Mn5Ge3 has a band gap of 0 eV. It is a metal. For Ge3Rh5, the band gap is zero.